Values from experiment

YTaO4 (P2/c, powder): Enthalpy of formation from the binary oxides (not the elements) of monoclinic M' YTaO4 with Zr replacing Y and Ta equally, ZrxY0.5-x/2Ta0.5-x/2O2. One approximate value is given for the whole range x = 0 to 0.2, per mole of that one-cation formula; negative means more stable than the oxides. The M polymorph is the same within error by measurement -> value -45 kJ/mol of ZrxY0.5-x/2Ta0.5-x/2O2